Experimental results

composition	unit cell (experimental)
In2Ge2O7 (C2/m, 300 K)	a = 6.647 Å, b = 8.773 Å, c = 4.918 Å